Experiments find that CaMg(SiO3)2 (C2/c) has a longitudinal speed of sound of 8.04 km/s.
Experiments find that ZnSb (Pbca, at room temperature, from ultrasonic elastic constants) has a longitudinal speed of sound of 3.91 km/s.
Experiment gives ZnSnSb2 (I-42d, polycrystal, 295 K) a longitudinal speed of sound of 4.028 km/s.
Experiments find that CoCu2SnS2Se2 (I-42m, 97% dense, 295 K) has a longitudinal speed of sound of 4.314 km/s.
Experiment gives CaCO3 (R-3c) a longitudinal speed of sound of 6.53 km/s.
Experiment gives V (Im-3m, polycrystal) a longitudinal speed of sound of 6.017 km/s.
Experiment gives Mg2SiO4 (Fd-3m, polycrystal) a longitudinal speed of sound of 9.86 km/s.
Experiments find that Ti2AlC (P63/mmc, by ultrasonic pulse echo, on a polycrystal) has a longitudinal speed of sound of 8.53 km/s.